The bandgap is 2.23 eV for LaFS0.11Se0.89, 4.07 eV for Li2ZnGeS4, 1.4 eV for TlS2 and 2.19 eV for Rb2TiCu2S4.